With a gap of 2.43 eV, Hg3AsS4Br is a semiconductor.

UAsSe has no gap: it is a metal.